Consider YVSe2O8, which has a band gap of about 2.7 eV. The band gap of CaBi2Nb2O9 is 3.46 eV. Another example is Mg0.27Zn0.73O, with a band gap of about 3.92 eV. NaV2O5 is characterized by a band gap of 0.9 eV. How wide is the band gap in Sr2GaO3CuSe? It's about 1.86 eV. KTiNbO5's band gap is about 3.6 eV. The conduction band of RbH3(SeO3)2 lies about 4.84 eV above its valence band. The valence and conduction bands of Ca3Fe2Cl2O5 are separated by about 2.08 eV. Consider Sr2Co(BO3)2, which has a band gap of around 3.5 eV. Ag2WO4 is characterized by a band gap of approximately 3.21 eV.